The band gap is 4.76 eV for Zn0.4Mg0.6WO4, 0 eV for CeMg₂, 0 eV for LaMg₃ and 0 eV for HgMg.